Fe5SiB2
Band-gap energy: 0 eV

Pd5B2
Band-gap energy: 0 eV

vanadium monoboride (VB)
Band-gap energy: 0 eV

boron monophosphide
Band-gap energy: 2.0 eV

boron monosulfide (BS)
Band-gap energy: 3.1 eV

boron subphosphide
Band-gap energy: 3.3 eV